Experimental results

| composition | NMR shielding span [ppm], experimental |
|---|---|
| CaCrO4 (I41/amd, by solid-state NMR, on a powder, for Ca) | 87 |
| MgV2O6 (C2/m, for V) | 511.5 |
| Li2Si2O5 (Ccc2, by magic-angle-spinning NMR, on a synthetic sample, for Si) | 95 |